What is the band gap of BiPd? It has none, as it is a metal. BiOBr0.875I0.125 possesses a band gap of approximately 2.0 eV. Take the band gap of BaBiTe₃ to be approximately 0.26 eV. How wide is the band gap in KBiS₂ (alloy)? It's 1.23 eV.